Experimental results

According to lab measurements, YFeO3 (Pnma) has a Néel temperature of 640 K.
According to lab measurements, Al8Fe4Gd (I4/mmm, roughly, of the Fe moments, with a slight iron deficiency, which lowers it, by resistivity and magnetisation, on a single crystal, for Fe) has a Néel temperature of 155 K.
In the laboratory, CeAl (Cmcm, by susceptibility and heat capacity, on a single crystal) shows a Néel temperature of 10 K.
According to lab measurements, HoRhSi (Pnma, by neutron diffraction and magnetometry) has a Néel temperature of 8.5 K.
According to lab measurements, BaMo(PO4)2 (C2/m, by neutron diffraction, on a powder) has a Néel temperature of 21.2 K.
In the laboratory, Mn2AlB2 (Cmmm, by magnetisation, resistance and NMR, on single crystals) shows a Néel temperature of 313 K.
In the laboratory, CeSb (Fm-3m, roughly, by magnetic susceptibility, on a single crystal) shows a Néel temperature of 17 K.
According to lab measurements, YMnO3 (Pnma, by magnetic susceptibility, on a single crystal) has a Néel temperature of 42 K.
According to lab measurements, TiAu (Pmma, give or take 2, by neutron diffraction, on a polycrystal) has a Néel temperature of 36 K.
In the laboratory, CeInPd2 (P63/mmc, from heat capacity, resistivity and susceptibility) shows a Néel temperature of 1.23 K.
In the laboratory, GePrSc (I4/mmm, by neutron diffraction) shows a Néel temperature of 140 K.
According to lab measurements, NiS (P63/mmc, roughly, at a first-order transition) has a Néel temperature of 265 K.
According to lab measurements, RbNiCl3 (P63/mmc) has a Néel temperature of 11.1 K.
In the laboratory, Sr2MgReO6 (I4/m, roughly, by magnetic susceptibility, on a polycrystal) shows a Néel temperature of 55 K.
According to lab measurements, La2NaRuO6 (P21/c, roughly, by neutron diffraction, on a powder) has a Néel temperature of 16 K.
According to lab measurements, Ge2Pd2U (I4/mmm, by neutron diffraction, on a polycrystal) has a Néel temperature of 140 K.
According to lab measurements, Nd3TiSb5 (P63/mcm, of the Nd moments, by magnetisation and neutron diffraction, on a powder, for Nd) has a Néel temperature of 5.2 K.
According to lab measurements, DyRhSn (P-62m, by magnetic measurements) has a Néel temperature of 7.5 K.
According to lab measurements, NaFeF3 (Pnma, from the magnetic susceptibility, on a powder) has a Néel temperature of 90 K.
In the laboratory, NdMnO3 (Pnma, roughly, of the Mn moments, from thermal expansion, on a single crystal, for Mn) shows a Néel temperature of 85 K.
According to lab measurements, DyB2C2 (P4/mbm, below quadrupolar ordering at 24.7 K, by heat capacity and magnetic susceptibility) has a Néel temperature of 15.3 K.
In the laboratory, HoGeAu (P63mc, from susceptibility and heat capacity, on a polycrystal) shows a Néel temperature of 5.6 K.
In the laboratory, CeGaPd (Pnma) shows a Néel temperature of 1.8 K.
In the laboratory, PuSb (Fm-3m, before a further transition to ferromagnetic order on cooling, by neutron diffraction, on a single crystal) shows a Néel temperature of 85 K.
In the laboratory, GdGe2Pd2 (I4/mmm) shows a Néel temperature of 18 K.
According to lab measurements, LaFeO3 (Pnma, roughly, by differential thermal analysis, on a polycrystal) has a Néel temperature of 742 K.
In the laboratory, Er2Ru2O7 (Fd-3m, roughly, of the Ru moments, by neutron diffraction, on a powder, for Ru) shows a Néel temperature of 90 K.
According to lab measurements, NpPt (Cmcm) has a Néel temperature of 27 K.
According to lab measurements, GePd2Tb (Pnma, by neutron diffraction) has a Néel temperature of 19 K.
In the laboratory, CeMn2Si2 (I4/mmm, roughly, of the Mn moments, by neutron diffraction, on a powder, for Mn) shows a Néel temperature of 384 K.
In the laboratory, EuNi5As3 (Cmcm, of the Eu moments, by specific heat, on a single crystal, for Eu) shows a Néel temperature of 7.2 K.
According to lab measurements, CrPSe3 (C2/m, roughly, from the magnetic susceptibility, on a polycrystal) has a Néel temperature of 126 K.